K₂SrTa₂O₇ possesses a band gap of approximately 3.8 eV. Another example is barium chromate (BaCrO₄), with a band gap of 2.63 eV.